The band gap is 1.86 eV for Ba₂ThCu₂S₅, 0 eV for Ir₃Th, 0 eV for B₆Th and 3.5 eV for Na₂Ti₆O₁₃.